Band-gap energy
- KBa2SnS4Cl: 2.3 eV
- BaCu2Ge0.3Sn0.7Se4: 1.57 eV